| Material | Forbidden gap (eV) |
|---|---|
| Rb1.54Cu0.77Ti7.23O16 | 2.35 |
| titanium oxydifluoride (TiOF2) | 2.97 |
| CuNbO3 (monoclinic) | 2.0 |
| Li0.016Ni0.984O | 3.85 |